Measured properties

Q: What hole mobility has been measured for GaSe (P-6m2, along c, 295 K)?
A: 215 cm²/(V s).

Task: give the experimental result for SnS0.2Se0.8 (Pnma, 2.1e+17 carriers per cm³, Hall, 295 K).
Answer: hole mobility 0.645 cm²/(V s)

Task: give the experimental result for Cu3SbS4 (I-42m, polycrystal, 4.2e+18 carriers per cm³, Hall, 300 K).
Answer: hole mobility 6 cm²/(V s)

Task: give the experimental result for GaSb0.971Bi0.029 (F-43m, 1.6e+17 carriers per cm³, Hall, 295 K).
Answer: hole mobility 346 cm²/(V s)

Q: What hole mobility has been measured for BaCu2GeSe4 (P31, film, 2.8e+15 carriers per cm³, Hall, 295 K)?
A: 0.6 cm²/(V s).

Q: What hole mobility has been measured for Mg3Sb2 (P-3m1, 2.2e+17 carriers per cm³, in the basal plane, Hall, 295 K)?
A: 11.25 cm²/(V s).

Q: What hole mobility has been measured for Sn9GeTe10 (Fm-3m, 1.1e+20 carriers per cm³, Hall, 300 K)?
A: 370 cm²/(V s).

Task: give the experimental result for SiC (P63mc, 4-layer polytype, 300 K).
Answer: hole mobility 120 cm²/(V s)

Q: What hole mobility has been measured for Ge0.975Cr0.025Te (R3m, 2.6e+20 carriers per cm³, Hall, 295 K)?
A: 10.1 cm²/(V s).

Q: What hole mobility has been measured for Bi(SbTe2)3 (R-3m, 99.79% dense, 6.9e+18 carriers per cm³, Hall, 295 K)?
A: 348 cm²/(V s).

Q: What hole mobility has been measured for TbBiPt (F-43m, 1.3e+18 carriers per cm³, Hall, 300 K)?
A: 1327 cm²/(V s).

Task: give the experimental result for Cu2.95SbSe4 (I-42m, 8e+18 carriers per cm³, Hall, 300 K).
Answer: hole mobility 75.8 cm²/(V s)